Sr₂Sb₂Se₃O₂ is a semiconductor whose gap is 1.72 eV. SrAuSi₃ is a metal, with no gap. The gap in Li₂SrTa₂O₇ amounts to about 3.9 eV. SrPd₃O₄ possesses a gap of about 0.22 eV. Sr₃V₂O₈ exhibits a gap of 3.75 eV. Sr₂GeSe₄'s gap is 2.0 eV. The gap in SrLiAl₃N₄ amounts to approximately 4.7 eV. Bi₃Sr is a metal, with no gap. SrRu₂As₂ is a metallic conductor, and has no gap. The conduction band of Sr3.00N0.92O0.060Sb1.00 lies 1.15 eV above its valence band.